Another example is YbB₆, with a bandgap of about 0.3 eV. It takes 4.5 eV to lift an electron across the bandgap of NaYbO₂.